LaNiSb3 (Pbcm, beta, orthorhombic CePdSb3-type, 298 K) was studied experimentally, and its unit cell equals a = 13.1 Å, b = 6.14 Å, c = 12.13 Å.

HfSe2 (P-3m1, CdI2-type layered hexagonal) was studied experimentally, and its unit cell equals c = 6.15 Å.

As measured, MgAl2O4 (Fd-3m, polycrystal) is found to have a unit cell of a = 8.07 Å.

GaH8C4Cl3O (P21/m, 173 K) was studied experimentally, and its unit cell equals 13.3 Å³ per atom.

C5H3N4 (P21/c, 173 K) was studied experimentally, and its unit cell equals 10.6 Å³ per atom.

As measured, Na3ClO (Pm-3m) is found to have a unit cell of a = 4.5 Å.

WS2 (R3m) was studied experimentally, and its unit cell equals a = 3.16 Å, c = 18.49 Å, 17.7 Å³ per atom.

As measured, YGa1.7Al0.3 (P6/mmm) is found to have a unit cell of a = 4.22 Å, c = 4.08 Å.

As measured, C9H9BrO5 (P-1, 120 K) is found to have a unit cell of 10.4 Å³ per atom.

As measured, Cs5Bi4 (C2/m, 293 K) is found to have a unit cell of a = 12.89 Å, b = 6.32 Å.

As measured, RbSrCO3F (P-6m2) is found to have a unit cell of a = 5.3 Å, c = 4.79 Å.

C3H4O2N5SCl (P21/c, 100 K) was studied experimentally, and its unit cell equals 12.7 Å³ per atom.

RbCuO (I-4m2) was studied experimentally, and its unit cell equals a = 9.54 Å, c = 5.81 Å.

As measured, KCdAu3(CN)6 (P312, 295 K) is found to have a unit cell of a = 6.86 Å, c = 8.23 Å.

TiB2 (P6/mmm, powder) was studied experimentally, and its unit cell equals a = 3.02 Å, c = 3.23 Å.

Cu2H3ClO3 (R-3m) was studied experimentally, and its unit cell equals a = 6.83 Å, c = 14.04 Å, 10.5 Å³ per atom.